The conduction band of InP lies 1.35 eV above its valence band. Na3In2P3 and LaPO4 have energy gaps of 1.27 and 8.7 eV, respectively. $E_g$(NaB3P2S10) = 3.42 eV. CdP4 possesses an energy gap of about 1.0 eV. The conduction band of KSbP2S6 lies approximately 2.9 eV above its valence band.